The gap of Ca₅C₆₀ is 0 eV, as it is metallic.

For CaPtIn₂, the gap is zero.

Calcium tantalum oxynitride (CaTaO₂N) is a semiconductor. Its gap is 2.4 eV.

For CaAl₂Si₂, the gap is zero.

CaMg1.42Zn0.58N2 possesses a gap of 2.8 eV.

Another example is Ca₃Mn₂O₇, with a gap of 1.29 eV.